The accepted value for the forbidden gap of Li3CuO3 is approximately 0.88 eV.

How wide is the forbidden gap in scandium niobate? It's 4.8 eV.